Sr2Co(BO3)2 (Eg = 3.5 eV) is a wide-gap material. AgRhO2 is a semiconductor whose bandgap is around 1.7 eV.